Eu3In2P4 is characterized by a band gap of approximately 0.5 eV. How wide is the band gap in EuGa2Te4? It's 1.1 eV. Consider EuCdGeS4, which has a band gap of 2.5 eV. Eu2SiO4's band gap is 2.5 eV. EuZn2Sb2 (E_g = 0.45 eV) is a narrow-gap material. EuSe (E_g = 1.8 eV) is a semiconductor.